Li₂CoSn₃S₈
Bandgap: 1.36 eV

Cs2SnCl4.25Br1.75
Bandgap: 3.77 eV

RhSn₂
Bandgap: 0 eV

InTlSnS₄
Bandgap: 1.8 eV

copper manganese tin sulfide
Bandgap: 1.59 eV

Pb0.8Sn0.2S
Bandgap: 1.22 eV

Cs₂SnS₁₄
Bandgap: 2.44 eV

Li₂SnTeO₆
Bandgap: 4.0 eV

hafnium nickel tin
Bandgap: 0.49 eV

CsSnBr₂Cl
Bandgap: 2.1 eV